PbSbO2Br is characterized by a band gap of approximately 2.67 eV.

LaOMnAs (E_g = 1.07 eV) is a semiconductor.

The band gap of PrMnO3 is 1.0 eV.

Bi4O7 exhibits a band gap of about 1.82 eV.

Take the band gap of Cd2Ta2O7 to be approximately 3.35 eV.

AgAl0.2Ga0.8O2 is a semiconductor with a band gap of approximately 2.31 eV.